[experimental] PbSe (Fm-3m): Solubility limit of Ge on the Pb site of rocksalt PbSe at 460-480 °C, in % of cation sites; the lattice parameter decreases with Ge content up to this limit: value = 9 % of cation sites